Table 4. Band gap of some solids
Material	E_g (eV)
Cu2GeS0.6Se2.4	1.07
CoGeY	0
Li₄CdGe₂S₇	3.6
Tl₂GeSe₃	1.7